Values from experiment

Measurements on RbLiP2O6 (Fdd2, 296 K) yield a unit cell of a = 18.517 Å, b = 19.037 Å, c = 13.011 Å, 14.33 Å³ per atom.

By experiment, one obtains for YbIO (P4/nmm) a unit cell of a = 3.87 Å, c = 9.161 Å.

Measurements on Ba2HoB2ClO6 (P21/m) yield a unit cell of 15.98 Å³ per atom.

Measurements on SrCuSn2 (Cmcm) yield a unit cell of a = 4.57 Å, b = 19.55 Å, c = 4.52 Å, 25.24 Å³ per atom.

Measurements on TiBr2 (P-3m1) yield a unit cell of a = 3.63 Å.

Measurements on Cs2Ni3S4 (Fmmm) yield a unit cell of c = 14.506 Å.

Measurements on Fe0.48Mg0.52SiO3 (R-3, ilmenite-type, trigonal, hexagonal setting) yield a unit cell of a = 4.748 Å, c = 13.665 Å.

By experiment, one obtains for Mn2PH2CO7 (P21/c, 296 K) a unit cell of 11.57 Å³ per atom.

Measurements on GdHC4O9 (P21/c, 296 K) yield a unit cell of 16.27 Å³ per atom.

By experiment, one obtains for CaMn2O4 (Pbcm, 20 K) a unit cell of a = 3.147 Å, b = 9.953 Å, c = 9.672 Å, 10.82 Å³ per atom.

By experiment, one obtains for Cs2NaSc0.9876Mn0.0124F6 (Fm-3m) a unit cell of a = 8.867 Å.

Measurements on AlH6C2N5F4 (Fdd2, 293 K) yield a unit cell of a = 20.746 Å, b = 35.934 Å, c = 3.59 Å, 9.29 Å³ per atom.

By experiment, one obtains for C16H17NOS (P-1, 173 K) a unit cell of 9.44 Å³ per atom.

Measurements on C6H7ON3S (P21/c, 293 K) yield a unit cell of 10.88 Å³ per atom.

Measurements on K4ZnP2 (R-3m) yield a unit cell of a = 5.664 Å, c = 26.101 Å, 34.53 Å³ per atom.

Measurements on Zr0.241Hf0.759SiO4 (I41/amd) yield a unit cell of a = 6.581 Å, c = 5.97 Å.

By experiment, one obtains for RuTe2 (Pnnm) a unit cell of a = 5.292 Å, b = 6.404 Å, c = 4.012 Å.

By experiment, one obtains for NaMnAs (P4/nmm, powder, 14 K) a unit cell of c = 7.082 Å.

By experiment, one obtains for NaNO3 (R-3c) a unit cell of a = 5.07 Å, c = 16.822 Å.

By experiment, one obtains for GdNiBi (F-43m, polycrystal) a unit cell of a = 6.433 Å.

By experiment, one obtains for EuB2Rh3 (P6/mmm) a unit cell of a = 5.601 Å, c = 2.906 Å, 13.16 Å³ per atom.

By experiment, one obtains for HoAgSn (P63mc, powder) a unit cell of a = 4.672 Å, c = 7.317 Å.

By experiment, one obtains for CaIrSi3 (I4mm, powder, 298 K) a unit cell of c = 9.871 Å.

By experiment, one obtains for H7CSN3O4 (P21/c) a unit cell of 9.35 Å³ per atom.